The accepted value for the bandgap of nickel(II) niobate (NiNb2O6) is around 2.2 eV.

Magnesia (MgO) (Eg = 7.8 eV) is an insulator.

The bandgap of cadmium osmate (Cd2Os2O7) is 0.08 eV.

LaOCuSe has a bandgap of around 2.8 eV.

Take the bandgap of strontium stannate (SrSnO3) to be 4.16 eV.

Nb5OPt3 has no bandgap: it is a metal.